Table 8. Gap of some solids
Material	E_g (eV)
GdCo9Si4	0
CuSm3GeS7	2.29
K3Sm(AsS4)2	2.2
samarium oxychloride	4.74